{"formula": "Lu2Se3 (Fddd)", "source": "experimental", "unit cell": "b = 11.25 Å"}
{"formula": "Ba2In5P5 (Pnma, 293 K)", "source": "experimental", "unit cell": "a = 17.26 Å, b = 4.16 Å, c = 17.49 Å, 26.2 Å³ per atom"}
{"formula": "Tb3Ga5O12 (Ia-3d)", "source": "experimental", "unit cell": "a = 12.36 Å"}
{"formula": "Nb3Pt0.7Au0.3 (Pm-3n)", "source": "experimental", "unit cell": "a = 5.17 Å"}
{"formula": "RbMnF4 (P21/c, 293 K)", "source": "experimental", "unit cell": "15.3 Å³ per atom"}
{"formula": "YTiO3 (Pnma, 293 K)", "source": "experimental", "unit cell": "c = 5.32 Å"}
{"formula": "ErCo2B2 (I4/mmm)", "source": "experimental", "unit cell": "a = 3.54 Å, c = 9.16 Å"}
{"formula": "LaPb3 (Pm-3m)", "source": "experimental", "unit cell": "a = 4.9 Å"}
{"formula": "NbFeO4 (Pbcn, 295 K)", "source": "experimental", "unit cell": "b = 5.61 Å"}
{"formula": "C6H9N3O2 (P21, 298 K)", "source": "experimental", "unit cell": "a = 5.17 Å, b = 7.39 Å, c = 9.47 Å"}
{"formula": "YGeAu (P63mc, 295 K)", "source": "experimental", "unit cell": "a = 4.41 Å, c = 7.3 Å"}
{"formula": "TaFeSi (Pnma, powder)", "source": "experimental", "unit cell": "c = 7.09 Å"}
{"formula": "Ti0.55Mg0.45N (Fm-3m, film)", "source": "experimental", "unit cell": "a = 4.26 Å"}
{"formula": "BaBeF4 (Pnma, powder)", "source": "experimental", "unit cell": "a = 8.86 Å, b = 5.33 Å, c = 7.05 Å"}
{"formula": "SrTiO3 (I4/mcm)", "source": "experimental", "unit cell": "a = 5.51 Å, c = 7.8 Å, 11.8 Å³ per atom"}
{"formula": "VPt2 (Immm)", "source": "experimental", "unit cell": "a = 2.73 Å, b = 3.8 Å, c = 8.32 Å, 14.4 Å³ per atom"}
{"formula": "Ba3P4 (Fdd2)", "source": "experimental", "unit cell": "a = 14.85 Å, b = 18.24 Å, c = 6.15 Å"}
{"formula": "LaAgBi2 (P4/nmm, powder, tetragonal layered, CaMnBi2-type)", "source": "experimental", "unit cell": "a = 4.58 Å, c = 10.62 Å"}
{"formula": "C2H5O2N (P31, 173 K)", "source": "experimental", "unit cell": "a = 7.02 Å, c = 5.49 Å, 7.8 Å³ per atom"}
{"formula": "Cs2Sn0.91In0.09I5.91 (Fm-3m)", "source": "experimental", "unit cell": "a = 11.62 Å"}
{"formula": "Ba3P2O8 (R-3m)", "source": "experimental", "unit cell": "a = 5.59 Å, c = 20.96 Å, 14.5 Å³ per atom"}
{"formula": "BaPdZn (P63/mmc)", "source": "experimental", "unit cell": "c = 9.02 Å"}
{"formula": "Li1.2Ni0.333Ti0.333Mo0.133O2 (Fm-3m, powder, cation-disordered rocksalt)", "source": "experimental", "unit cell": "a = 4.14 Å"}
{"formula": "C10H12F6FeN4O6S2 (P-1, 173 K)", "source": "experimental", "unit cell": "12.3 Å³ per atom"}